Reported measurements

compound	value (experimental) [pm per unit Br fraction on the Cl site]
BaClF (P4/nmm): Increase of the lattice constant a as Br replaces Cl in BaFCl, per unit Br fraction (all Cl replaced), from a linear fit over the whole BaFCl-BaFBr solid solution; positive means that Br expands a	11.4